Experimental results

CuPH5O5 (P212121, 193 K) by measurement -> unit cell a = 6.691 Å, b = 7.373 Å, c = 8.955 Å, 9.20 Å³ per atom
ZnAgF3 (Pm-3m) by measurement -> unit cell a = 3.89 Å, 11.77 Å³ per atom
PbSb2O6 (P-31m) by measurement -> unit cell a = 5.295 Å, c = 5.372 Å
CrNi2.35 (Fm-3m) by measurement -> unit cell a = 3.56 Å
PbFI (P4/nmm) by measurement -> unit cell a = 4.237 Å, c = 8.8 Å
NaGeSbO5 (Pna21) by measurement -> unit cell a = 13.008 Å, b = 6.433 Å, c = 10.736 Å, 14.04 Å³ per atom
C7H8BrCuNO (P-1, 150 K) by measurement -> unit cell 10.66 Å³ per atom
BaHgGeSe4 (Ama2, 153 K) by measurement -> unit cell a = 11.255 Å, b = 11.033 Å, c = 6.685 Å, 29.65 Å³ per atom
NaLaSe2 (R-3m, powder) by measurement -> unit cell a = 4.35 Å, c = 20.808 Å
Rb3Tm2Cu4Br13 (Pn-3) by measurement -> unit cell a = 11.015 Å, 30.37 Å³ per atom
ZnC2O6 (C2/c) by measurement -> unit cell 13.91 Å³ per atom
Ti0.978Nb0.100Al0.922 (P4/mmm) by measurement -> unit cell c = 4.062 Å
CsYZnTe3 (Cmcm, 153 K) by measurement -> unit cell a = 4.386 Å, b = 16.712 Å, c = 11.61 Å, 35.46 Å³ per atom
BaTe2P4 (Pnma) by measurement -> unit cell a = 16.486 Å, b = 6.484 Å, c = 7.076 Å, 27.01 Å³ per atom
C15H22O3 (P1, 123 K) by measurement -> unit cell 8.65 Å³ per atom
C2H3N (P21/c, 293 K) by measurement -> unit cell 9.72 Å³ per atom
ScAlMgO4 (R-3m, YbFe2O4 type) by measurement -> unit cell a = 3.245 Å, c = 25.14 Å
AgAsSe2 (R-3m) by measurement -> unit cell a = 3.915 Å, c = 20.376 Å, 22.54 Å³ per atom
Zr2CuS4 (Fd-3m) by measurement -> unit cell a = 10.378 Å
Ga5Pd (I4/mcm) by measurement -> unit cell a = 6.448 Å, c = 10.003 Å, 17.33 Å³ per atom
Ti3AlC2 (P63/mmc, powder) by measurement -> unit cell c = 18.5 Å
K0.17Na0.83NbO3 (R3c, 5 K) by measurement -> unit cell a = 5.531 Å, c = 13.757 Å
RbZnVF6 (Pnma, 298 K) by measurement -> unit cell b = 7.341 Å
Ca11P7O28 (R3c, 300 K) by measurement -> unit cell a = 10.441 Å, c = 37.421 Å, 12.80 Å³ per atom
Mg2SiO4 (Imma) by measurement -> unit cell a = 5.692 Å, b = 11.46 Å, c = 8.253 Å, 9.61 Å³ per atom
Ca4Bi2O (I4/mmm) by measurement -> unit cell c = 16.505 Å
DyNiIn0.1Sn0.9 (Pnma) by measurement -> unit cell a = 7.115 Å, b = 4.456 Å, c = 7.666 Å
CaAu0.5Cu0.5As (P63/mmc, hexagonal) by measurement -> unit cell a = 4.259 Å, c = 7.912 Å
NaAlSi2O6 (C2/c, 222 K) by measurement -> unit cell 10.04 Å³ per atom
KV4O8 (I4/m) by measurement -> unit cell a = 9.963 Å, c = 2.916 Å, 11.13 Å³ per atom
ThIr3 (R-3m, powder, rhombohedral PuNi3 type, hexagonal setting, 300 K) by measurement -> unit cell a = 5.339 Å, c = 26.423 Å
Fe0.29Mn0.71S (Fm-3m, rock salt, 300 K) by measurement -> unit cell a = 5.165 Å